Measured properties

compound	unit cell (experimental)
Eu0.926Ba0.074O (Fm-3m, rock salt)	a = 5.173 Å